{"formula": "CsZrUTe5 (Pmma, 153 K)", "source": "experimental", "unit cell": "a = 6.31 Å, b = 8.23 Å, c = 10.54 Å, 34.2 Å³ per atom"}
{"formula": "Si0.8Ge0.2 (Ia-3)", "source": "experimental", "unit cell": "a = 6.68 Å"}
{"formula": "K3TaO8 (I-42m, powder)", "source": "experimental", "unit cell": "c = 7.89 Å"}
{"formula": "UTl2(AgSe2)2 (C2/m, 100 K)", "source": "experimental", "unit cell": "a = 14.49 Å, b = 4.23 Å, c = 9.47 Å"}